The band gap in LiCl amounts to around 9.4 eV.

Li2EuGeS4 possesses a band gap of 2.54 eV.

How wide is the band gap in Li2MnO3? It's 2.17 eV.

Li2TeS3 has a 1.95 eV band gap.

LiInSe2 ($E_g$ = 2.86 eV) is a semiconductor.

Li2Ti6O13 exhibits a band gap of around 3.52 eV.